The energy gap of Sr4V2(Se2O7)3 is 2.66 eV.

Ba3SiO ($E_g$ = 0.62 eV) is a semiconductor.

Ba2MnO2Ag1.86Se2 possesses an energy gap of around 1.18 eV.

Consider Sr2IrO4, which has an energy gap of approximately 0.62 eV.